Band gap
- Cs3Bi1.6Sb0.4Br9: 2.52 eV
- Bi3SbO7: 2.71 eV